Forbidden gap
- Rh4Sc5Si10: 0 eV
- PuRh3: 0 eV
- Rh5Y: 0 eV
- NaRhO2: 1.8 eV
- rhodium diarsenide: 1.15 eV
- CrAsRh: 0 eV